Values from experiment

## RuSr2GdCu2O8 (P4/mbm, at the onset, with zero resistivity below 32 K, by electrical resistivity, on a polycrystal)
Measured results
superconducting temperature: 45 K

## In5Bi3 (I4/mcm, on a single crystal)
Measured results
superconducting temperature: 4.1 K

## HfOsP (P-62m, the upper end of a transition 1.1 K wide, by ac magnetic susceptibility, on a sintered polycrystal)
Measured results
superconducting temperature: 6.1 K

## Be (P63/mmc)
Measured results
superconducting temperature: 0.026 K

## LaIn3 (Pm-3m)
Measured results
superconducting temperature: 0.71 K

## UPd2Al3 (P6/mmm)
Measured results
superconducting temperature: 2 K

## AuPb3 (I-42m)
Measured results
superconducting temperature: 4.42 K

## Nb3Al (Pm-3n)
Measured results
superconducting temperature: 18.8 K